For C18H42Bi2I9N3, the bandgap is 2.02 eV. The bandgap in Ge38Sb8I8 amounts to around 1.16 eV. Cesium hexaiodoplatinate (Cs2PtI6)'s bandgap is 1.3 eV. For BiOBr0.625I0.375, E_g = 1.84 eV. Another example is Ba1.764H2.529I, with a bandgap of about 3.1 eV. The accepted value for the bandgap of Pb0.1Cd0.9I2 is approximately 2.96 eV.